Table 9. Bandgap of some solids
Material	$E_g$ (eV)
Tl₂GeS₃	2.3
BaSnS₂	2.4
AgAsS₂	2.08
Ba₂ZnS₃	3.18